compound, source, hole mass [mₑ]
"CaZn2Sb2 (P-3m1, roughly, a density-of-states mass, from the Seebeck coefficient)", experimental, 0.6